Laboratory data

Q: What Curie temperature has been measured for Co2NbAl (Fm-3m, from magnetisation against temperature, on an annealed ingot)?
A: 393 K.

Task: give the experimental result for MnAl (P4/mmm).
Answer: Curie temperature 650 K

Task: give the experimental result for PdMnSb (F-43m).
Answer: Curie temperature 500 K

Q: What Curie temperature has been measured for CuAs2O4 (P42/mbc, by heat capacity, on randomly oriented crystals)?
A: 7.4 K.

Q: What Curie temperature has been measured for CeCuSi (P63/mmc, by magnetic measurements, on a single crystal)?
A: 16 K.

Task: give the experimental result for Bi2FeTb6 (P-62m, by resonant ultrasound spectroscopy).
Answer: Curie temperature 246 K

Q: What Curie temperature has been measured for Fe2O4Tm (R-3m, roughly, of the Fe moments, by magnetisation measurements, on a polycrystal, for Fe)?
A: 240 K.

Q: What Curie temperature has been measured for UTeAs (I4/mmm, by magnetic measurements, on powders and single crystals)?
A: 66 K.